[measured] B0.857143O0.142857 (R-3m, 298.15 K): heat capacity = 10.24 J/(mol K)
[measured] C (Fd-3m, 298.15 K): heat capacity = 6.14 J/(mol K)